Mercury gallium selenide (HgGa2Se4) is a semiconductor with a forbidden gap of 1.95 eV. $E_g$(HgEuSnS4) = 2.14 eV. The accepted value for the forbidden gap of HgTlS2 is approximately 1.28 eV. KHg2 is a metal ($E_g$ = 0 eV). What is the forbidden gap of hafnium disulfide (HfS2)? It is 1.96 eV. Ta0.5Hf0.5N0.5O1.5 is a semiconductor with a forbidden gap of around 2.27 eV.